Sr3Sc2Ag2Se2O5 is a semiconductor whose band gap is approximately 2.4 eV.

The band gap of EuScCuS3 is approximately 1.63 eV.

Take the band gap of Sc2O3 to be 6.0 eV.

For ScAs, the band gap is zero.

Sc3CoC4 is a metal (Eg = 0 eV).

How wide is the band gap in Ba3Sc1.5In0.5O5Cu2S2? It's approximately 2.8 eV.

NaScTe2 has a 1.2 eV band gap.

ScGe2 is a metallic conductor, and has no band gap.

Gd1.05Sc0.95Se3 has a wider band gap (1.2 eV) than ScP (1.1 eV).